Measured properties

TbSn1.12Ge0.88 (Cmcm, for Tb, 1.62 K) | experimental | ordered moment 9 μB
UNiSn (F-43m, roughly, by neutron diffraction, for U) | experimental | ordered moment 1.55 μB
CsMnSb (P4/nmm, at 10 K, by neutron diffraction, for Mn) | experimental | ordered moment 4.31 μB
Pb2VO(PO4)2 (P21/c, monoclinic layered vanadophosphate, for V, 1.5 K) | experimental | ordered moment 0.68 μB
CoS2 (Pa-3, pyrite, for Co, 2 K) | experimental | ordered moment 0.9 μB
La3Ni2O7 (Cmcm, powder, for Ni, 4 K) | experimental | ordered moment 0.66 μB
B4NdRh4 (P42/nmc, give or take 0.5, in a sinusoidally modulated order, at a low temperature, by neutron diffraction, for Nd) | experimental | ordered moment 3.4 μB
CeAg2Ge2 (I4/mmm, for Ce, 1.5 K) | experimental | ordered moment 1.23 μB